Zn0.07Ga0.93N0.93O0.07 is a semiconductor. Its forbidden gap is around 2.89 eV.

LaWN₃ is a semiconductor. Its forbidden gap is around 1.2 eV.

The conduction band of ThNF lies approximately 3.0 eV above its valence band.

The valence and conduction bands of BaSi₂O₂N₂ are separated by 6.6 eV.

Ta0.5Hf0.5N0.5O1.5 has a 2.27 eV forbidden gap.

What is the forbidden gap of CuTaN₂? It is 1.5 eV.